- NaCl (Fm-3m, polycrystal, 295 K): thermal conductivity of the rock-salt phase at 28.4 GPa and room temperature, against 5 W/(m K) at ambient pressure: value (measured) 50 W/(m K)
- ZrN (Fm-3m, film, 295 K): Minimum, against period, of the room-temperature cross-plane thermal conductivity of ZrN/ScN multilayers with (001) interfaces, not (110). It is reached at a period of about 6 nm and is about 2.7 times lower than the mean lattice conductivity of ZrN and ScN films: value (measured) 5.25 W/(m K)